Table 1. Energy gap of some solids
Material	E_g (eV)
UAl₂Si₂	0
AlBMo	0
Al₂Te₃	2.5
Al₂Lu	0
LiAlSe₂	3.6
NaAl(MoO₄)₂	4.5
AlSnBO₄	3.73
PuAl₂	0
CeAl₃	0
AlH₃	3.72